V3Pt is metallic, so its bandgap is 0 eV.

AlPt is metallic, so its bandgap is 0 eV.

BiPt is a metallic conductor, and has no bandgap.

CePt is a metal, with no bandgap.

For PrLuSe3, Eg = 1.56 eV.

Praseodymium chromite (Eg = 3.2 eV) is a wide-gap material.